Values from experiment

Task: give the experimental result for FeS (F-43m).
Answer: unit cell a = 5.42 Å

Task: give the experimental result for Zr0.9402Y0.0582Sn0.0016O1.971 (P42/nmc).
Answer: unit cell c = 5.16 Å

Task: give the experimental result for DyVO4 (I41/a, powder).
Answer: unit cell a = 5.04 Å, c = 11.27 Å

Task: give the experimental result for Fe4Ni (Im-3m).
Answer: unit cell a = 2.87 Å

Task: give the experimental result for VO2 (P42/mnm, film, 55 nm).
Answer: unit cell a = 4.54 Å

Task: give the experimental result for FeSe2 (Pnnm, 198 K).
Answer: unit cell a = 4.79 Å, b = 5.78 Å, c = 3.58 Å, 16.5 Å³ per atom

Task: give the experimental result for ZnSnN2 (Pna21, film).
Answer: unit cell b = 6.81 Å

Q: What unit cell has been measured for InSb (F-43m)?
A: a = 6.49 Å.

Q: What unit cell has been measured for ScB4Os3 (Cmcm)?
A: a = 2.95 Å, b = 11.8 Å, c = 9.82 Å, 10.7 Å³ per atom.

Task: give the experimental result for Cd0.975Zn0.025S (P63mc).
Answer: unit cell a = 4.13 Å, c = 6.71 Å

Q: What unit cell has been measured for MgO (Fm-3m, 296 K)?
A: a = 4.21 Å, 9.3 Å³ per atom.

Q: What unit cell has been measured for La2Hf0.2Zr1.8O7 (Fd-3m, 98.8% dense)?
A: a = 10.8 Å.